BaCo2As2 has no forbidden gap: it is a metal.

With a forbidden gap of 1.17 eV, Ba0.928Ca0.072Si2 is a semiconductor.

Ba2GdSbO6's forbidden gap is 4.46 eV.

Ba2TeO has a forbidden gap of approximately 2.93 eV.

With a forbidden gap of 4.0 eV, BaO is a wide-gap material.

Ba3In2Ag2Se2O5 is a semiconductor with a forbidden gap of 1.44 eV.